Table 8. Band gap of some solids
Material	Eg (eV)
Ti₃S	0
NiTi	0
Ti₂Rh	0
Ti₆Sn₅	0
GeIrTi	0
Cs₂TiBr₆	1.8
Er₂Ti₂S₂O₅	1.94
Ti₃Co	0
Pb0.67La0.22TiO3	3.26
Ti0.9375V0.0625O2	2.91